Experimental results

formula, source, value [eV/GPa]
"CdGeAs2 (I-42d): Hydrostatic pressure coefficient of the band gap of CdGeAs2, dEg/dP (positive: the gap widens under compression)", experimental, 0.093
"TaCu3Se4 (P-43m, powder): Pressure coefficient of the optical band gap (indirect, 2.43 eV at ambient pressure) from 0 to 5.5 GPa in a diamond anvil cell. This is all-round compression, not uniaxial stress along [111]; negative means the gap narrows as pressure rises", experimental, -0.032